[lab-measured] C3H3ON (P21/c, 100 K): unit cell = 9.0 Å³ per atom
[lab-measured] Ba3Sc0.5In1.5Cu2S2O5 (I4/mmm): unit cell = c = 27.4 Å
[lab-measured] Rb2HgC4N4 (R-3c): unit cell = a = 9.08 Å, c = 46.05 Å, 24.9 Å³ per atom
[lab-measured] ZnPH6C5NCl2O3 (P21/c, 110 K): unit cell = 13.0 Å³ per atom
[lab-measured] Zn0.86Mn0.14Se (F-43m): unit cell = a = 5.7 Å
[lab-measured] H5C4N3 (P21): unit cell = 10.3 Å³ per atom
[lab-measured] BaMg2P2 (P-3m1, powder): unit cell = c = 7.58 Å
[lab-measured] C9H8 (P21/c, 300 K): unit cell = 9.9 Å³ per atom
[lab-measured] Co0.941Ni0.059P3 (Im-3, nanostructure): unit cell = a = 7.7 Å
[lab-measured] SrCr10O15 (Cmce): unit cell = a = 11.41 Å, b = 10.06 Å, c = 9.22 Å, 10.2 Å³ per atom
[lab-measured] MgP2H16O10 (I41/acd): unit cell = a = 10.35 Å, c = 20.43 Å, 9.4 Å³ per atom
[lab-measured] TaTe2Cl6 (P-1): unit cell = 28.7 Å³ per atom
[lab-measured] KZnAs (P63/mmc): unit cell = a = 4.23 Å, c = 10.23 Å
[lab-measured] V3Rh5 (Amm2): unit cell = a = 4.32 Å, b = 5.42 Å, c = 9.28 Å
[lab-measured] Ga2Ge4Pb3O14 (P321): unit cell = a = 8.4 Å, c = 5.01 Å, 13.3 Å³ per atom
[lab-measured] C11H8BrN3O (P-1, 173 K): unit cell = 10.8 Å³ per atom
[lab-measured] Cu2ZnGeS4 (I-42m): unit cell = a = 5.34 Å
[lab-measured] RbIO3 (R3m): unit cell = a = 6.41 Å
[lab-measured] Ge2Sb2Te5 (Fm-3m, polycrystal): unit cell = a = 6.04 Å
[lab-measured] Ti0.3Zr0.7Co (Pm-3m): unit cell = a = 3.14 Å
[lab-measured] MoC3OS2Cl7 (Pc): unit cell = 23.4 Å³ per atom
[lab-measured] BaSn2 (P-3m1, EuGe2-type hexagonal (hP3)): unit cell = a = 4.65 Å, c = 5.55 Å
[lab-measured] CuCo2S3.8Se0.2 (Fd-3m, 295 K): unit cell = a = 9.49 Å
[lab-measured] GdTeAs (Pnma, 153 K): unit cell = a = 7.56 Å, b = 4.05 Å, c = 9.92 Å, 25.3 Å³ per atom